The band gap of HfRe₂ is 0 eV, as it is metallic. The accepted value for the band gap of K₄Hf₃Se₁₄ is 2.02 eV. Hf₅Re₂₄ is a metal, with no band gap. The band gap of GeHfIr is 0 eV, as it is metallic. CuGe₂Hf is metallic, so its band gap is 0 eV. HfS0.4Se1.6 is characterized by a band gap of 1.35 eV.